NiS (R3m): Linear thermal expansion coefficient of unchanged R3m millerite (beta-NiS), the reference for 163e-7 1/K in the NiAs-type (P63/mmc) phase; no axis or temperature range stated by measurement -> value 145 1e-7 1/K